ZnTiO₃
Band gap: 3.1 eV

Zn(IO₃)₂
Band gap: 3.9 eV

ZnCu1.6Ag0.4SnSe4
Band gap: 0.95 eV

ZnSc₂S₄
Band gap: 2.1 eV

ZnRh₂O₄
Band gap: 2.2 eV

ZnTe
Band gap: 2.26 eV